Measured properties

C3H4N3 (C2/c, 223 K) | experimental | unit cell 9.9 Å³ per atom
C10H6Cl4CuI2N2 (C2/c, 170 K) | experimental | unit cell a = 8.37 Å, b = 13.11 Å, c = 14.7 Å